Laboratory data

- TePb (Fm-3m): unit cell (measured) a = 6.462 Å, 33.73 Å³ per atom
- Li2C2O6NH5S (Pna21, 293 K): unit cell (measured) a = 16.423 Å, b = 5.005 Å, c = 7.654 Å, 9.25 Å³ per atom
- VAg2O3F (P21/c, 153 K): unit cell (measured) 13.13 Å³ per atom
- FeH2SO5 (C2/c, 193 K): unit cell (measured) 10.12 Å³ per atom
- Sr2Ir0.88Rh0.12O4 (I41/a, doped, tetragonal layered perovskite, 100 K): unit cell (measured) a = 5.477 Å, c = 25.791 Å
- Mg0.4Ni0.6Fe2O4 (Fd-3m, 300 K): unit cell (measured) a = 8.338 Å
- MgEr2Se4 (Fd-3m, powder, normal spinel): unit cell (measured) a = 11.521 Å
- H5C3NCl (P-1, 293 K): unit cell (measured) 10.32 Å³ per atom
- YHSe (P-6m2): unit cell (measured) c = 3.888 Å
- Ba4ErRu3O12 (R-3m, powder): unit cell (measured) a = 5.856 Å, c = 29.014 Å
- Cs2TaCl6 (Fm-3m, 200 K): unit cell (measured) a = 10.271 Å, 30.10 Å³ per atom
- PH7C3N4F6 (P21/c, 173 K): unit cell (measured) 10.09 Å³ per atom
- Y3Pd (Pnma, powder): unit cell (measured) a = 7.061 Å, b = 9.729 Å, c = 6.443 Å
- CuCl3O2 (P21/c): unit cell (measured) 24.43 Å³ per atom
- H4CSN2O2 (P-1, 295 K): unit cell (measured) 10.07 Å³ per atom
- Li2CdSnS4 (Pmn21, 296 K): unit cell (measured) a = 7.955 Å, b = 6.968 Å, c = 6.489 Å, 22.48 Å³ per atom
- Y0.6Sc0.4PO4 (I41/amd, 295 K): unit cell (measured) a = 6.794 Å, c = 5.947 Å
- YCo3B2 (P6/mmm): unit cell (measured) a = 5.021 Å, c = 3.025 Å, 11.01 Å³ per atom
- Nb4GaSe8 (F-43m): unit cell (measured) a = 10.42 Å, 21.76 Å³ per atom
- Te2Mo3Se7Br10 (P-1, 295 K): unit cell (measured) 30.88 Å³ per atom
- NbCrGa (P63/mmc): unit cell (measured) c = 8.224 Å
- C11H9NOS2 (P21/c, 120 K): unit cell (measured) a = 4.943 Å, b = 20.047 Å, c = 10.783 Å
- Pu2IO10 (P21/c, 203 K): unit cell (measured) 16.76 Å³ per atom
- H9WS4N3 (Pnma, 298 K): unit cell (measured) a = 10.535 Å, b = 7.076 Å, c = 11.759 Å, 12.89 Å³ per atom